Table 2. Band gap of some solids
Material	Eg (eV)
CsGdZnS₃	3.7
LiInS₂	3.57
Cu₂HgGeS₄	1.6
Pb₂As₂S₅	1.64
Cd₂GaAgS₄	2.28
K₂Sn₂S₈	2.16